The band gap of Ni2MnGa is 0 eV, as it is metallic. Take the band gap of Cu2Ga2.4ZnS5.6 to be around 2.3 eV. Going from CuGaTe2 to CdGa2O4, the band gap rises from 1.23 eV to 3.5 eV.